Experimental results

| compound | elastic constant C22 [GPa], experimental |
|---|---|
| Gd2SiO5 (P21/c) | 150 |
| CsP(HO2)2 (P21/m) | 27 |